Take the band gap of Al2S3 to be approximately 4.1 eV.

Consider SrSn0.8Al0.2O3, which has a band gap of 4.0 eV.

The band gap of CuAlBr3Cl is approximately 4.39 eV.

NpAl2 is a metal, with no band gap.

Cu1.1Al0.9Se1.9 exhibits a band gap of 2.61 eV.

LiAl is metallic, so its band gap is 0 eV.

AlH3 ($E_g$ = 3.72 eV) is a wide-gap material.

AlSb possesses a band gap of 1.6 eV.

TaAl is a metal, with no band gap.

AlSnBO4 possesses a band gap of about 3.73 eV.